| formula | value [A m2/kg], lab-measured |
|---|---|
| Fe2B (I4/mcm, 295 K): Room-temperature saturation magnetization (at 2 T) of cobalt-alloyed Fe2B with Ir replacing Fe on 2.5% of the metal sites, (Fe0.675Co0.3Ir0.025)2B; Ir lowers it to this value from 143.3 A m2/kg in Ir-free (Fe0.7Co0.3)2B | 138.2 |